Trieuropium tetrasulfide (Eu3S4) exhibits a gap of 1.7 eV. The conduction band of europium monotelluride (EuTe) lies approximately 2.0 eV above its valence band. EuErCuS3 possesses a gap of 1.93 eV. For ErPdSb, $E_g$ = 0.28 eV. MgEr2S4 is a semiconductor with a gap of 2.38 eV. It takes approximately 2.13 eV to lift an electron across the gap of TlErP2Se6.